{"formula": "SnF2 (C2/c)", "source": "measured", "unit cell": "a = 13.353 Å, b = 4.907 Å, c = 13.786 Å"}
{"formula": "Cu9Se4Cl6O14 (C2/m)", "source": "measured", "unit cell": "16.08 Å³ per atom"}
{"formula": "NdCrS2O (C2/m)", "source": "measured", "unit cell": "16.55 Å³ per atom"}
{"formula": "BaGdFeCuO5 (P4mm, powder)", "source": "measured", "unit cell": "a = 3.893 Å, c = 7.685 Å"}
{"formula": "GdNi5 (P6/mmm)", "source": "measured", "unit cell": "a = 4.9 Å, c = 3.97 Å, 13.76 Å³ per atom"}
{"formula": "Cs2V3P4O21 (P21/c, 293 K)", "source": "measured", "unit cell": "15.66 Å³ per atom"}
{"formula": "Ho3Mg0.5SiS7 (P63)", "source": "measured", "unit cell": "a = 9.789 Å, c = 5.625 Å"}
{"formula": "CeAuBi2 (P4/nmm, tetragonal P4/nmm, 300 K)", "source": "measured", "unit cell": "a = 4.628 Å, c = 9.897 Å"}
{"formula": "Mn2.4Ga (I4/mmm, 300 K)", "source": "measured", "unit cell": "a = 3.906 Å, c = 7.155 Å"}
{"formula": "C8H3O4Pb (C2/m, 298 K)", "source": "measured", "unit cell": "11.31 Å³ per atom"}
{"formula": "Cu0.75Mn0.25SeO3 (Pnma, 295 K)", "source": "measured", "unit cell": "a = 5.977 Å, b = 7.51 Å, c = 5.231 Å"}
{"formula": "ZnSnP2 (I-42d)", "source": "measured", "unit cell": "a = 5.65 Å, c = 11.3 Å"}
{"formula": "SrCrSi4O10 (P4/ncc)", "source": "measured", "unit cell": "a = 7.456 Å, c = 15.541 Å"}
{"formula": "K7CaLu2B15O30 (R32, 296 K)", "source": "measured", "unit cell": "a = 13.143 Å, c = 14.905 Å, 13.51 Å³ per atom"}
{"formula": "Gd2Rh3Al9 (Cmcm, 293 K)", "source": "measured", "unit cell": "a = 13.054 Å, b = 7.646 Å, c = 9.512 Å"}
{"formula": "HgCN5H2Cl (P21/c, 296 K)", "source": "measured", "unit cell": "12.29 Å³ per atom"}